Band gap
- Hg3AsS4Br: 2.43 eV
- Hg3AsSe4I: 2.13 eV
- RbHgSbSe3: 1.75 eV
- Cd0.2945Hg0.7055Te: 0.22 eV
- Hg0.85Mn0.15Se: 0.41 eV
- Cs4HgSe4HO0.5: 1.7 eV
- HgTlS2: 1.28 eV
- Hg3Se2Br2: 2.22 eV
- Hg3Li: 0 eV
- Cd2Hg2Br2S2: 2.41 eV